CuAlBr3Cl is known to have a band gap of 4.39 eV.

It takes around 2.5 eV to lift an electron across the band gap of Bi2YO4Cl.

The band gap in Te3Cl2 amounts to 1.52 eV.

CsNiCl3 possesses a band gap of about 3.51 eV.

CrCl3 (Eg = 3.0 eV) is a semiconductor.

The accepted value for the band gap of Sr2ZnO2Cl2 is around 3.66 eV.

It takes around 2.0 eV to lift an electron across the band gap of VOCl.

The band gap of Ag6PS5Cl is 2.01 eV.

With a band gap of around 4.63 eV, Cs2SnCl5.77Br0.23 is a wide-gap material.

For KPb2Cl5, Eg = 4.79 eV.